LiYF4's band gap is around 10.3 eV. Y3Ni is a metal, with no band gap.